Laboratory data

Experiments find that Nd2O3 (P-3m1, 298.15 K) has a standard entropy of 159 J/(mol K).

Experiment gives MgSO4 (Pnma, 298.15 K) a standard entropy of 92 J/(mol K).

Experiments find that VN (Fm-3m, 298 K) has a standard entropy of 37 J/(mol K).

Experiments find that HgS (P3121, 298.15 K) has a standard entropy of 82 J/(mol K).

Experiments find that CoS1.33 (Fd-3m, 298.15 K) has a standard entropy of 59 J/(mol K).

Experiment gives FeHO2 (Pnma, powder, 298.15 K) a standard entropy of 60 J/(mol K).

Experiments find that AgNO3 (Pbca, 298.15 K) has a standard entropy of 141 J/(mol K).

Experiments find that CuI (F-43m, 298.15 K) has a standard entropy of 97 J/(mol K).

Experiments find that Fe2SiO4 (Pnma, 298.15 K) has a standard entropy of 151 J/(mol K).

Experiment gives Ru (P63/mmc, 298.15 K) a standard entropy of 28 J/(mol K).

Experiment gives Sm2O3 (C2/m, 298.15 K) a standard entropy of 151 J/(mol K).

Experiments find that Na2CrO4 (Cmcm, 298.15 K) has a standard entropy of 177 J/(mol K).